The valence and conduction bands of Cs2TiI2Br4 are separated by 1.38 eV. Cs4PbCl6 possesses a bandgap of 4.37 eV. For CsHf0.5W1.5O6, the bandgap is about 3.5 eV. Cs3Bi2Br4.44I4.56 and CsCdCl3 have bandgaps of 2.13 and 4.75 eV, respectively. The bandgap of CsNiCl3 is 3.51 eV. Take the bandgap of Cs2ZnGe3Te8 to be 1.07 eV. The accepted value for the bandgap of CsAu is 2.5 eV. The valence and conduction bands of CsBi4Te6 are separated by approximately 0.1 eV. CsPbBr1.8Cl1.2 has a 2.53 eV bandgap.